ZrNi₂Sn
Band gap: 0 eV

ZrW₂O₈
Band gap: 4.0 eV

ZrTe₃
Band gap: 0 eV

Ti0.95Zr0.05O2
Band gap: 2.81 eV

NaZrCuSe₃
Band gap: 1.0 eV

BaZrN₂
Band gap: 1.97 eV

ZrV₂O₇
Band gap: 2.05 eV

BaHf0.45Zr0.55S3
Band gap: 1.88 eV

ZrNb₆
Band gap: 0 eV

RhZr₂
Band gap: 0 eV